Band gap
- Hg: 0 eV
- HgCr2S4: 1.4 eV
- KHgSbSe3: 1.85 eV
- Hg0.85Mn0.15Se: 0.41 eV
- Hg2GeTe4: 0.4 eV
- HgGa2S4: 2.84 eV
- Hg3AsS4Br: 2.43 eV
- Hg3AsSe4I: 2.13 eV
- Tl2Hg3Te4: 0.9 eV
- Cd0.277Hg0.723Te: 0.2 eV